Laboratory data

- Tl (P63/mmc, film): Relative pressure shift d(ln omega)/dP of the transverse phonon peak of Tl at 3.99 meV, under hydrostatic pressure up to 9 kbar at liquid-helium temperature; positive means the phonon stiffens on compression (uncertainty 0.5): value (measured) 5.21 1e-6 1/bar